Reported measurements

CoNdSi (P4/nmm, at 2 K, by neutron diffraction, on a powder, for Nd) by measurement -> ordered moment 2.08 μB
Fe3S4 (Fd-3m, powder, for Fe, 10 K) by measurement -> ordered moment 3 μB
EuAu5 (P6/mmm, for Eu, 2 K) by measurement -> ordered moment 7 μB
NdMnSi2 (Cmcm, below 40 K, by neutron diffraction, for Nd) by measurement -> ordered moment 1.8 μB
TbCoO3 (Pnma, powder, for Tb, 1.5 K) by measurement -> ordered moment 7.86 μB
TbCrO3 (Pnma, for Cr) by measurement -> ordered moment 2.85 μB
Fe0.16Cu0.84 (Fm-3m, for Fe, 5 K) by measurement -> ordered moment 1.5 μB
PuAs (Fm-3m, at a low temperature, by neutron diffraction, on a single crystal, for Pu) by measurement -> ordered moment 0.75 μB
Ba0.79K0.21Fe2As2 (Fmmm, for Fe, 1.7 K) by measurement -> ordered moment 0.61 μB
CaCu3Ti4O12 (Im-3, at 2 K, by neutron diffraction, on a single crystal, for Cu) by measurement -> ordered moment 0.796 μB
AgCrS2 (Cm, powder, monoclinic, for Cr, 1.5 K) by measurement -> ordered moment 2.66 μB
Er2Cr2C3 (C2/m, powder, for Er, 1.7 K) by measurement -> ordered moment 8.2 μB
Sr2CoCu2(SO)2 (I4/mmm, powder, for Co, 5 K) by measurement -> ordered moment 3.8 μB
Pr(MnGe)2 (I4/mmm, for Pr, 10 K) by measurement -> ordered moment 1.53 μB
EuMnAsF (P4/nmm, at 1.5 K, by neutron diffraction, on a powder, for Mn) by measurement -> ordered moment 3.56 μB
TbMn6Sn6 (P6/mmm, at a low temperature, by neutron scattering, for Tb) by measurement -> ordered moment 8.6 μB